Laboratory data

composition	value (measured) [1]
Zn(CN)2 (Pn-3m, powder, cubic, head-to-tail disordered cyanide, 150 K): B0' at zero pressure, third-order Birch-Murnaghan	-7
LaC2 (I4/mmm, powder, tetragonal CaC2-type, 300 K): B' at zero pressure, Birch fit	4.6
GaAs (P63mc, nanostructure): Mode Grüneisen parameter (B0/ω)(dω/dP) of the LO phonon (near 291 cm-1) of wurtzite GaAs at ambient pressure and room temperature, with 532 nm excitation and the zinc-blende B0 = 74.66 GPa; positive means the mode stiffens under hydrostatic pressure; printed as 1.1(6)	1.1
LaAgSb2 (P4/nmm, powder): Pressure derivative of the bulk modulus, B0' = dB/dP (uncertainty 1.5), from a third-order Birch-Murnaghan fit of cell volume against hydrostatic pressure at room temperature (positive means stiffening)	4.8
MoSe2 (P63/mmc, powder): Pressure derivative of the isothermal bulk modulus of 2H-MoSe2 at zero pressure, dK/dP (positive means stiffening), from a third-order Birch-Murnaghan fit to volumes up to 35.9 GPa with K0 = 45.7 GPa	11.6
Si (Fd-3m, 295 K): elastoresistivity coefficient m12 (relative change of the resistivity along [100] per unit of tensile strain along [010], with the other strains zero; positive means that it rises) of p-type silicon, at room temperature	1.7
SiC (F-43m, film, 295 K): longitudinal gauge factor along [110] (relative change of resistance per unit of tensile strain parallel to the current) of a p-type single-crystal 3C-SiC film on Si(100), at room temperature	30.3
MnF2 (P42/mnm): g factor of an isolated Ni2+ impurity (spin 1) on a Mn site in antiferromagnetic MnF2, from the differences in Zeeman splitting between states with 0, 1 and 2 spin deviations on the Ni; found to be essentially this ionic Ni2+ value; dilute limit	2.33
TiOCl (Pmmn, powder, orthorhombic layered oxyhalide, ambient-pressure phase, 300 K): B' at zero pressure from Murnaghan fit	6.7
MgF2 (P42/mnm, 300 K): Isothermal mode Grüneisen parameter, -dln(ν)/dln(V), of the A1g Raman mode (405.6 cm-1) of rutile-type MgF2 at 1 bar and 300 K, from its measured pressure shift and the measured bulk modulus; positive means the mode stiffens on compression	1.68
Fe71Si29 (Pm-3m, B2 ordered, 300 K): pressure derivative of K0T	5.66
In (I4/mmm, powder, 78 K): axial ratio c/a of the face-centred tetragonal cell (1 for fcc) at 78 K, in In with 10.000 at.% Sn	1.1112
Cu2O (Pn-3m, 6 K): Highest (most positive) mode Grüneisen parameter, -dln(frequency)/dlnV, among the measured zone-centre phonons of Cu2O under hydrostatic pressure up to 8.5 GPa at 6 K; positive means the mode stiffens on compression	1.7
NaCl (Fm-3m): Refractive index at 600 nm of rocksalt (B1) NaCl at 24.8 GPa and room temperature, the reference for the 1.715 of CsCl-type NaCl coexisting at the same pressure	1.662
Zn (P63/mmc, 300 K): Mode Grüneisen parameter -d(ln ω)/d(ln V) of the transverse acoustic Σ3 phonon of hcp Zn (the branch whose slope gives C44) at q/qmax = 0.075, constant for pressures below 6.8 GPa at 300 K; positive means the mode stiffens under compression	2.25
MgTe (P63mc, film): Elastic-constant ratio 2*c12/c11 of MgTe in the zinc-blende structure (instead of wurtzite); the ratio itself, not a difference	1.06